Cu2.10Zn1.02Ge0.77Si0.20Se4
Bandgap: 1.41 eV

CsZnLaTe3
Bandgap: 2.12 eV

Bi2ZnOB2O6
Bandgap: 3.03 eV

ZnTa2O6
Bandgap: 4.36 eV

Zn0.88Mn0.12Te
Bandgap: 2.32 eV

LiZnP
Bandgap: 2.04 eV